{"formula": "Ag2SnSbSe4 (Fm-3m, 295 K)", "source": "experimental", "unit cell": "a = 5.751 Å"}
{"formula": "BaZnGeSe4 (Ama2)", "source": "experimental", "unit cell": "a = 11.325 Å, b = 11.253 Å, c = 6.292 Å"}
{"formula": "Pd1.82Mn0.18Ge (P-62m, 295 K)", "source": "experimental", "unit cell": "a = 6.764 Å, c = 3.37 Å"}
{"formula": "Y3Cu9(OH)19Cl8 (R-3, rhombohedral anisotropic kagome, hexagonal setting)", "source": "experimental", "unit cell": "a = 11.539 Å, c = 17.136 Å"}
{"formula": "Ba2FeReO6 (Fm-3m, powder)", "source": "experimental", "unit cell": "a = 8.052 Å"}
{"formula": "FeOF (P42/mnm)", "source": "experimental", "unit cell": "a = 4.647 Å, c = 3.048 Å"}
{"formula": "Cs2NaTmCl6 (Fm-3m, powder)", "source": "experimental", "unit cell": "a = 10.686 Å"}
{"formula": "CoIr (Fm-3m)", "source": "experimental", "unit cell": "a = 3.71 Å"}